{"formula": "Cs5Mo8PH6O32 (Cmcm, 293 K)", "source": "experimental", "unit cell": "a = 8.815 Å, b = 23.103 Å, c = 16.068 Å, 15.73 Å³ per atom"}
{"formula": "Sr0.9La0.1CuO2 (P4/mmm)", "source": "experimental", "unit cell": "a = 3.95 Å, c = 3.41 Å"}
{"formula": "AgH4C3N3 (Pna21, 293 K)", "source": "experimental", "unit cell": "a = 11.112 Å, b = 10.948 Å, c = 3.819 Å, 10.56 Å³ per atom"}
{"formula": "V2P2O9 (Pca21, 120 K)", "source": "experimental", "unit cell": "a = 7.7 Å, b = 9.578 Å, c = 16.582 Å, 11.76 Å³ per atom"}
{"formula": "In2Si2Pb2O9 (Pna21)", "source": "experimental", "unit cell": "a = 10.529 Å, b = 11.372 Å, c = 7.019 Å, 14.01 Å³ per atom"}
{"formula": "MnNi (P4/mmm)", "source": "experimental", "unit cell": "a = 2.61 Å, c = 3.49 Å, 11.89 Å³ per atom"}
{"formula": "C3H2O5N5 (P-1, 296 K)", "source": "experimental", "unit cell": "11.20 Å³ per atom"}
{"formula": "C7H4S (P21/c, 123 K)", "source": "experimental", "unit cell": "11.02 Å³ per atom"}
{"formula": "Y3Rh (Pnma, powder)", "source": "experimental", "unit cell": "a = 7.177 Å, b = 9.466 Å, c = 6.345 Å"}
{"formula": "NiPbF6 (R-3)", "source": "experimental", "unit cell": "a = 5.21 Å, c = 14 Å"}
{"formula": "MnSe (Fm-3m)", "source": "experimental", "unit cell": "a = 5.488 Å, 20.66 Å³ per atom"}
{"formula": "Zr9Ni2P4 (P4/mbm, 296 K)", "source": "experimental", "unit cell": "a = 12.086 Å, c = 3.643 Å, 17.74 Å³ per atom"}
{"formula": "FeH7SO8 (P-1)", "source": "experimental", "unit cell": "10.00 Å³ per atom"}
{"formula": "SbICl2F6 (Cmce)", "source": "experimental", "unit cell": "a = 10.751 Å, b = 12.087 Å, c = 12.982 Å, 21.09 Å³ per atom"}
{"formula": "SmFeO3 (Pnma, 296 K)", "source": "experimental", "unit cell": "a = 5.592 Å, b = 7.708 Å, c = 5.399 Å, 11.64 Å³ per atom"}
{"formula": "C5H2I (P21/c, 293 K)", "source": "experimental", "unit cell": "16.22 Å³ per atom"}
{"formula": "Rb2W3SeO12 (P63, hexagonal, layered HTO-related, 293 K)", "source": "experimental", "unit cell": "a = 7.238 Å, c = 12.111 Å"}
{"formula": "OsSe2 (Pa-3)", "source": "experimental", "unit cell": "a = 5.93 Å, 17.38 Å³ per atom"}
{"formula": "Ca0.2Zr0.2Dy1.6Ti2O7 (Fd-3m, cubic pyrochlore)", "source": "experimental", "unit cell": "a = 10.115 Å"}
{"formula": "C7H12ClF2NO4 (P21/c, 100 K)", "source": "experimental", "unit cell": "9.96 Å³ per atom"}
{"formula": "U3Bi4Rh3 (I-43d, powder)", "source": "experimental", "unit cell": "a = 9.727 Å"}
{"formula": "PrPO4 (P21/c)", "source": "experimental", "unit cell": "b = 6.981 Å"}
{"formula": "KBaPSe4 (Pnma)", "source": "experimental", "unit cell": "a = 11.972 Å, b = 6.973 Å, c = 10.388 Å, 30.97 Å³ per atom"}
{"formula": "H4SNO4 (P21/c, 153 K)", "source": "experimental", "unit cell": "9.41 Å³ per atom"}
{"formula": "Ba2Nb6Te2O21 (C2/m)", "source": "experimental", "unit cell": "14.57 Å³ per atom"}
{"formula": "HfGe (Pnma, polycrystal)", "source": "experimental", "unit cell": "c = 5.355 Å"}
{"formula": "C6H14N4O6 (Pnma, 119.7 K)", "source": "experimental", "unit cell": "a = 10.399 Å, b = 6.175 Å, c = 16.068 Å"}
{"formula": "C2HN7O6 (P21/c, 100 K)", "source": "experimental", "unit cell": "11.85 Å³ per atom"}
{"formula": "Ba3In2Cu2S0.5Se1.5O5 (I4/mmm)", "source": "experimental", "unit cell": "c = 27.841 Å"}
{"formula": "ScGa6Fe6 (Immm)", "source": "experimental", "unit cell": "a = 5.009 Å, b = 8.431 Å, c = 8.613 Å, 13.99 Å³ per atom"}
{"formula": "Mg0.957Pb0.043 (P63/mmc)", "source": "experimental", "unit cell": "a = 3.214 Å, c = 5.234 Å"}
{"formula": "C6Al2Cl10N2S2Se2 (P21/c, 293 K)", "source": "experimental", "unit cell": "a = 9.119 Å, b = 12.026 Å, c = 9.882 Å"}